Reported measurements

[experimental] SnTe (Fm-3m, polycrystal): Upper bound on the solubility of Ni in rock-salt SnTe, as x in Sn1-xNixTe (the limit lies between 0 and this value); excess Ni precipitates as Ni3SnTe2: value = 0.01 fraction of Sn sites